The band gap is 5.25 eV for Ba3Si6O12N2, 3.8 eV for Mn0.47Zn0.53SiN2, 0.6 eV for SiSbTe3, 0.34 eV for OsSi, 0 eV for PrRh2Si2 and 3.27 eV for Na2In2SiS6.